compound, source, value [1]
"Ta (Im-3m, 295 K): Electrical resistance of tantalum at room temperature under a pressure of 10,000 kg/cm2 (0.98 GPa), as the ratio R/R0 to its resistance at 1 atm (below 1 means pressure lowers it; resistance, not corrected to resistivity)", experimental, 0.984
"MoSe2 (P63/mmc, powder): Pressure derivative of the bulk modulus of 2H-MoSe2 at zero pressure, dB/dP (positive means stiffening), from a third-order Birch-Murnaghan fit to volumes up to about 60 GPa with B0 = 62 GPa", experimental, 5.6
"BaFe2As2 (Fmmm, powder, orthorhombic, 33 K): B0', Birch-Murnaghan fit over 1-34 GPa", experimental, 3.4
"CaMg(CO3)2 (R-3, 295 K): Pressure derivative of the isothermal bulk modulus, K' = dK/dP (uncertainty 0.6), of cation-ordered dolomite at room temperature, fitted together with K0 = 93 GPa. Positive means stiffening under pressure", experimental, 3.9
"Mg0.83Fe0.17O (Fm-3m, NaCl-type (rocksalt), high-spin, 300 K): pressure derivative of K0T of high-spin state, Birch-Murnaghan fit", experimental, 3.28
"Ti2InC (P63/mmc, powder, 211 MAX phase, hexagonal, 300 K): K'o, Birch-Murnaghan fit", experimental, 4.2
"SiO2 (P3221): Isotropic Poisson's ratio (Voigt-Reuss-Hill) of SiO2 in the alpha-cristobalite (P41212) structure at room temperature; the value itself, negative (auxetic), against +0.084 for quartz (P3221)", experimental, -0.164
"BaF2 (Fm-3m, powder): Zero-pressure volume of the Ni2In-type P63/mmc phase of BaF2 divided by that of the fluorite phase (below 1 means denser), extrapolated by a Birch-Murnaghan fit to data at 15-33 GPa in helium with K0' fixed at 4.67; uncertainty 0.02", experimental, 0.86
"Na (Im-3m, 298 K): Thermodynamic Grüneisen parameter (dimensionless, not the expansion coefficient) of bcc sodium at 298 K under a hydrostatic pressure of 25 kbar, down from 1.21 at zero pressure", experimental, 0.94
"SrTaNO2 (I4/mcm, film, 20 nm): Pseudo-cubic axial ratio c/a (out-of-plane over in-plane) of a 20 nm SrTaO2N film biaxially compressed in the (001) plane to a = 3.98 Å (about -1.2% from the bulk pseudo-cubic 4.03 Å; negative is compressive). The out-of-plane constant expands to 4.08 Å; unstrained bulk has c/a of about 1.002", experimental, 1.026
"Ar (Fm-3m, 296 K): Axial ratio c/a of hcp argon formed from fcc under compression at 296 K, averaged over a run to 62 GPa in which it does not vary with pressure", experimental, 1.632
"GaN (P63mc, film, along c, 4.2 K): Approximate g factor of the paramagnetic hole spin on the neutral Mg acceptor in GaN, magnetic field parallel to c, at 2-5e19 Mg per cm3 (free electron: 2.0023)", experimental, 2.1
MgTi2O5 (Cmcm): Ratio of the linear compression of the 9.7 A axis (b in Cmcm) to that of the 3.7 A axis (a in Cmcm) under hydrostatic pressure up to 7.51 GPa; above 1 means the 9.7 A axis is softer, experimental, 1.58
"BP (F-43m, cubic zinc-blende, 300 K): B0' from Vinet fit to p-V data up to 55 GPa", experimental, 3.3
"SrClF (P4/nmm, along c, 77 K): EPR g factor (magnetic moment in Bohr magnetons per unit spin), field along c, of a trace O- impurity ion in X-irradiated SrFCl at 77 K. This ion sits on a Cl site, not an F site; O- on an F site was not reproducibly found. The free-electron value is 2.0023", experimental, 2.0024
"Ca5P3O12F (P63/m, surface, (001) face, hexagonal apatite, 300 K): topmost Ca (Ca_1) shift along z in fractions of c, dry surface", experimental, -0.004